Table 6. Band gap of some solids
Material	E_g (eV)
LaIrP	0
LiLa₃SnS₇	2.4
La₄Re₆O₁₉	0
LaSO	2.56
LaZn₃P₃	0.4
LaPd₂B₂C	0